How wide is the band gap in AgIn₅S₈? It's 1.8 eV. Disilver fluoride (Ag₂F) is a metal (E_g = 0 eV). AgBiSeO possesses a band gap of 0.95 eV. With a band gap of around 0.16 eV, magnesium silver antimonide is a narrow-gap material. It takes 0.89 eV to lift an electron across the band gap of Cu0.55Ag0.4InTe2. AgZnPS₄ is a semiconductor whose band gap is 2.76 eV. Take the band gap of AgBi(PS₃)₂ to be 1.7 eV. The band gap is 2.36 eV in Cs₂InAgBr₆, against 0.08 eV in Ag₂SnTe₃. Silver aluminum telluride (AgAlTe₂) possesses a band gap of 2.27 eV.